It takes 2.62 eV to lift an electron across the band gap of Y₂InSbO₇. In₃GaAs₄ is a semiconductor whose band gap is 0.57 eV. Consider InBO₃, which has a band gap of 5.3 eV. InSb₂Se₄Br has a band gap of around 1.35 eV. In0.82Ga0.18As (E_g = 0.54 eV) is a semiconductor. CdGaInS₄ exhibits a band gap of 2.58 eV.